{"formula": "KSrPO4 (Pnma, powder, orthorhombic): K0', third-order Birch-Murnaghan, data to 10 GPa", "source": "experimental", "value [1]": 7.2}
{"formula": "Te2Pd (P-3m1, powder, 295 K): Pressure derivative of the bulk modulus, dB/dP at zero pressure (B0 = 59 GPa), from a Birch-Murnaghan fit to room-temperature compression below 8 GPa in helium; positive means stiffening under pressure (uncertainty 0.2)", "source": "experimental", "value [1]": 7}
{"formula": "NaCl (Fm-3m): isothermal Anderson-Grüneisen parameter δT = dln(thermal expansion coefficient)/dln(volume) (positive where compression lowers the expansion coefficient), as one mean over a wide range of temperature, from the bulk modulus's measured fall on heating", "source": "experimental", "value [1]": 5.96}
{"formula": "CaSe (Fm-3m): Pressure derivative of the bulk modulus, dB/dP at zero pressure, of rock-salt CaSe, from the measured equation of state with B0 = 51 GPa (positive means it stiffens under compression)", "source": "experimental", "value [1]": 4.2}
{"formula": "ZnCu2SnSe4 (I-4, powder): Change in the tetragonal ratio c/2a of Cu2Zn(Sn,Ge)Se4 as Ge/(Ge+Sn) rises from 0 to 1, linear in Ge content; negative means c/2a falls", "source": "experimental", "value [1]": -0.013}
{"formula": "Cd0.89Be0.11Te (F-43m, zincblende): B0' at 0 GPa, Birch-Murnaghan fit", "source": "experimental", "value [1]": 4}
{"formula": "Li2O (Fm-3m, powder): Pressure derivative of the bulk modulus, dB/dP at zero pressure, of antifluorite Li2O (positive means stiffening on compression), from an equation-of-state fit, with B0 = 75 GPa, to measured volumes under pressure", "source": "experimental", "value [1]": 5.2}
{"formula": "Mn5Si3 (P63/mcm, powder, 300 K): Fraction of the 4d (chain) metal sites occupied by Fe in Mn3Fe2Si3 (40% of Mn replaced by Fe; a random distribution would give 0.4)", "source": "experimental", "value [1]": 0.752}